Table 1. Band gap of some solids
Material	$E_g$ (eV)
Cs2SnI5.28Cl0.72	1.38
Cs3BAs2	1.8